ZnCd3O4 is known to have a band gap of 2.8 eV. With a band gap of 3.1 eV, Bi2Mo2O9 is a wide-gap material. Take the band gap of CsPbCO3F to be 4.15 eV. How wide is the band gap in C8H22N2O20? It's about 4.01 eV.